Tl₂SnTe₅
Band gap: 0.25 eV

Tl₂SiS₃
Band gap: 2.6 eV

Tl₂Sn₂S₅
Band gap: 1.17 eV

thallium indium selenide (TlInSe₂)
Band gap: 1.21 eV

CsTl0.9Cl3
Band gap: 2.5 eV

dithallium trioxide
Band gap: 1.4 eV